Sb0.4Bi0.6SeI is a semiconductor with a band gap of approximately 1.34 eV.

The band gap of CuBiSeCl2 is 1.33 eV.

With a band gap of 1.63 eV, LiBiO3 is a semiconductor.

How wide is the band gap in MgBi2O6? It's approximately 1.8 eV.